Another example is LuFe2O4, with a bandgap of approximately 0.5 eV.

Fe3C is a metal, with no bandgap.

FeNbO4 has a bandgap of 2.05 eV.

FeP4 possesses a bandgap of about 0.32 eV.

The valence and conduction bands of CeFe2Al10 are separated by 0.06 eV.

Sr2FeGe2S6O is a semiconductor with a bandgap of 2.24 eV.